[measured] K2OsBr6 (Fm-3m): unit cell = a = 10.3 Å, 30.35 Å³ per atom
[measured] Ho3TaO7 (Fm-3m, 295 K): unit cell = a = 5.258 Å
[measured] TlCu4S3 (P4/mmm, powder, 300 K): unit cell = c = 9.325 Å
[measured] Sr0.7Ca0.3CuO2 (P4/mmm): unit cell = a = 3.906 Å, c = 3.353 Å
[measured] GdHSO5 (P21/c, 100 K): unit cell = 10.84 Å³ per atom
[measured] C30H15IN9 (P1, 293 K): unit cell = 12.48 Å³ per atom
[measured] C5H3Cl2HgI2N (C2/c, 110 K): unit cell = a = 30.27 Å, b = 4.266 Å, c = 18.671 Å
[measured] Zn(ReO4)2 (P-3, powder): unit cell = c = 6.17 Å
[measured] NiO (Fm-3m, film): unit cell = a = 4.173 Å
[measured] ZrNi (Cmcm): unit cell = a = 3.268 Å, b = 9.937 Å, c = 4.101 Å, 16.65 Å³ per atom
[measured] K2ZnH12S2O14 (P21/c): unit cell = 10.62 Å³ per atom
[measured] AgH9C6IN2 (P21/c, 100 K): unit cell = 11.10 Å³ per atom
[measured] Ru0.75Au0.25 (Fm-3m, nanostructure, 303 K): unit cell = a = 3.901 Å
[measured] NaH6C2PO3Se (P21/c, 233 K): unit cell = 12.17 Å³ per atom
[measured] AgHgAsS3 (Cc): unit cell = a = 6.643 Å, c = 7.732 Å
[measured] Sr2P6O17 (P21): unit cell = 12.90 Å³ per atom
[measured] Rb2MnCl2Br2 (I4/mmm, powder): unit cell = a = 5.073 Å, c = 16.924 Å
[measured] FeSe (P4/nmm, powder, tetragonal PbO/PbFCl type): unit cell = a = 3.771 Å, c = 5.523 Å
[measured] La4Mg5Ge6 (Cmc21, 296 K): unit cell = a = 4.503 Å, b = 20.085 Å, c = 16.207 Å, 24.43 Å³ per atom
[measured] TlSb5S8 (Pc): unit cell = 25.42 Å³ per atom
[measured] C4H6LiN3O6 (P-1, 293 K): unit cell = 9.40 Å³ per atom
[measured] Gd11Ni4In9 (Cmmm, polycrystal): unit cell = a = 14.48 Å
[measured] C12H9BrN2 (P-1, 293 K): unit cell = 10.86 Å³ per atom
[measured] Eu2OI2 (Ibam): unit cell = a = 7.428 Å, b = 13.071 Å, c = 6.489 Å